Measurements on H28C12N2O9 (C2/c, 100 K) yield a unit cell of 8.47 Å³ per atom.
Measurements on Ag3AsSe3 (Pnma) yield a unit cell of a = 8.111 Å, b = 11.344 Å, c = 20.728 Å, 22.70 Å³ per atom.
By experiment, one obtains for InAsF6 (R-3, powder) a unit cell of a = 7.58 Å, c = 7.9 Å.
By experiment, one obtains for Li6CoCl8 (Fm-3m, powder) a unit cell of a = 10.275 Å.
By experiment, one obtains for C7H6ClNO5 (P-1, 118 K) a unit cell of 10.83 Å³ per atom.
Measurements on ZrO2 (Pca21) yield a unit cell of a = 5.26 Å, b = 5.068 Å, c = 5.077 Å, 11.28 Å³ per atom.
By experiment, one obtains for HfTe2 (P-3m1) a unit cell of a = 3.951 Å, c = 6.658 Å.
Measurements on CuPH5C2O4 (P21/c, 296 K) yield a unit cell of 10.53 Å³ per atom.
Measurements on DyAgSb2 (P4/nmm) yield a unit cell of a = 4.266 Å, c = 10.454 Å, 23.78 Å³ per atom.
Measurements on Dy2Te4SO14 (P-1, 100 K) yield a unit cell of 14.26 Å³ per atom.
By experiment, one obtains for NiAsSe (P213) a unit cell of a = 5.845 Å.
Measurements on Fe3Si (Fm-3m) yield a unit cell of a = 5.662 Å, 11.34 Å³ per atom.
By experiment, one obtains for Ca2La0.99Eu0.01SbO6 (P21/c) a unit cell of a = 5.683 Å, b = 5.88 Å.
Measurements on LaRhPb (P-62m) yield a unit cell of c = 4.156 Å.
By experiment, one obtains for RbDy2Ag3Te5 (Cmcm, 293 K) a unit cell of a = 4.532 Å, b = 16.102 Å, c = 18.324 Å, 30.39 Å³ per atom.
By experiment, one obtains for In2VO5 (Pnma, orthorhombic, 293 K) a unit cell of a = 7.251 Å, b = 3.469 Å, c = 14.877 Å.
By experiment, one obtains for K7TaAs4 (Pmn21) a unit cell of a = 10.173 Å, b = 9.155 Å, c = 8.305 Å, 32.23 Å³ per atom.
Measurements on BaGe2 (I41/amd) yield a unit cell of a = 4.769 Å, c = 14.737 Å.
By experiment, one obtains for GaH9C2N2 (Cc, 173 K) a unit cell of 9.68 Å³ per atom.
Measurements on Pd17Se15 (Pm-3m) yield a unit cell of a = 10.606 Å, 18.64 Å³ per atom.
By experiment, one obtains for Li0.9Mn0.05TaO3 (R3c, 298 K) a unit cell of a = 5.164 Å, c = 13.762 Å.
By experiment, one obtains for Nb0.735Co2.265 (P63/mmc) a unit cell of a = 4.741 Å, c = 15.458 Å.
By experiment, one obtains for CsBH4 (Fm-3m, powder, 295 K) a unit cell of a = 7.41 Å.
By experiment, one obtains for NbNO (P21/c, 298 K) a unit cell of a = 4.97 Å, b = 5.033 Å, c = 5.193 Å.
By experiment, one obtains for MgSiO3 (Pnma, 298 K) a unit cell of a = 4.933 Å, b = 6.902 Å, c = 4.78 Å, 8.14 Å³ per atom.
Measurements on C6H6ON2 (P21/c, 173 K) yield a unit cell of 9.66 Å³ per atom.
Measurements on CuAs2O4 (P42/mbc) yield a unit cell of a = 8.59 Å, c = 5.56 Å, 14.65 Å³ per atom.
By experiment, one obtains for C10H8BrN3O2 (P21/m, 295 K) a unit cell of 11.25 Å³ per atom.
By experiment, one obtains for RbCeSe2 (R-3m, powder, alpha-NaFeO2 type delafossite, 300 K) a unit cell of a = 4.395 Å, c = 23.786 Å.
Measurements on HgTe (F-43m) yield a unit cell of a = 6.47 Å, 33.85 Å³ per atom.
By experiment, one obtains for K3GdF6 (P21/c) a unit cell of a = 6.376 Å, b = 6.592 Å.
Measurements on CoH15C6N2Cl3 (P21/c, 173 K) yield a unit cell of 10.84 Å³ per atom.